| Material | $E_g$ (eV) |
|---|---|
| Sm₄Se₃O₄ | 1.9 |
| SnS1.74Se0.26 | 1.92 |
| ErMo₆Se₈ | 0 |
| Ge(SeO₃)₂ | 5.27 |
| NaInS0.5Se1.5 | 2.48 |
| TaSe₃ | 0 |